Laboratory data

- Au0.47Pd0.562Sn0.968 (P63/mmc): unit cell (measured) a = 4.14 Å, c = 5.58 Å
- V4AlC2.69 (P63/mmc): unit cell (measured) a = 2.93 Å, c = 22.75 Å
- Lu2Mn2O7 (Fd-3m, powder): unit cell (measured) a = 9.81 Å
- TlCd(NO2)3 (R3, powder, 295 K): unit cell (measured) a = 7.62 Å
- In(GaAu)2 (P63/mmc, 293 K): unit cell (measured) a = 4.21 Å, c = 12.99 Å
- PtBi2 (Pa-3, cubic beta phase): unit cell (measured) a = 6.7 Å
- YH7C6O8 (P21/c, 296 K): unit cell (measured) 10.7 Å³ per atom
- Cs2CuCl4 (Pnma, orthorhombic, Pnma setting, 0.3 K): unit cell (measured) a = 9.65 Å, b = 7.48 Å, c = 12.26 Å